As measured, BaI2 (Pnma) is found to have a melting point of 984 K. As measured, C6Br6 (P21/c) is found to have a melting point of 600 K. Pb2SO5 (C2/m) was studied experimentally, and its melting point equals 1250 K. Nd2Hf2O7 (Fd-3m, polycrystal) was studied experimentally, and its melting point equals 2706 K. As measured, Mg2Pb (Fm-3m) is found to have a melting point of 822.6 K. As measured, Mn3.04Cu4.96 (Fm-3m) is found to have a melting point of 1146 K. C7H6N2 (P21) was studied experimentally, and its melting point equals 419.3 K. As measured, Hf0.941Zr0.059 (Im-3m) is found to have a melting point of 2471 K. As measured, ZrCoSn (P-62m) is found to have a melting point of 1613 K. As measured, Ca2Ge (Pnma) is found to have a melting point of 1583 K. As measured, CePd5Al2 (I4/mmm, polycrystal) is found to have a melting point of 1353 K. As measured, TiNi2Sn (Fm-3m, polycrystal) is found to have a melting point of 1720 K. As measured, Ti5Si3 (P63/mcm) is found to have a melting point of 2403 K. AlAs (F-43m) was studied experimentally, and its melting point equals 2013 K. As measured, BaGeO3 (P212121) is found to have a melting point of 1560 K. As measured, ScBO3 (R-3c) is found to have a melting point of 1883 K.